The band gap is 0 eV for SrPb₃, 2.0 eV for Sr₂GeSe₄, 1.76 eV for SrPbO₃ and 7.0 eV for Sr₂MgSi₂O₇.